Band gap
- SrSe: 3.81 eV
- CuInS1.2Se0.8: 1.16 eV
- CsHgGdSe3: 2.54 eV
- Cs2ZnSn3Se8: 2.12 eV
- Cu2BaGeSe4: 1.88 eV
- NaInS0.5Se1.5: 2.48 eV